LiTa3(Bi2O7)2 is known to have a band gap of approximately 3.5 eV. The valence and conduction bands of Li4WO5 are separated by about 4.0 eV.